The band gap is 2.56 eV for Cu2SiS3, 2.44 eV for Cs2Sn2S6, 0 eV for UAsS, 1.41 eV for SnS0.34Se1.66, 3.6 eV for Na2Zn2S3, 2.43 eV for Sr2GaO3CuS, 2.23 eV for LaFS0.11Se0.89, 1.4 eV for KZrCuS3, 2.2 eV for Cu2ZnSn0.1Ge0.9S4 and 2.5 eV for NiC2(SN)2.